Si2Sb2Te5 has a 0.62 eV band gap. The band gap of InSb2Se4Br is about 1.35 eV. BaGa2Sb2 exhibits a band gap of 0.35 eV. Ag5SbS4 is a semiconductor whose band gap is 1.6 eV. The band gap in Sr(SbO3)2 amounts to approximately 5.0 eV. FeSb2Te is a narrow-gap material. Its band gap is approximately 0.27 eV.